Energy gap
- CeNiAsO: 0 eV
- copper(II) orthovanadate: 2.0 eV